Forbidden gap
- NbPtGe: 0 eV
- PtSb₂: 0.1 eV
- UPt₂Sn: 0 eV
- Pt₅Th: 0 eV
- PtZr: 0 eV
- PuGa₃: 0 eV